K₂Hg₃Ge₂S₈'s band gap is 2.7 eV.

K₃Rb₃Zn₄Sn₃Se₁₃ has a 2.6 eV band gap.

K₂PdBr₄ is a semiconductor whose band gap is approximately 1.82 eV.

KPb₂C₂O₆F is a wide-gap material whose band gap is about 3.9 eV.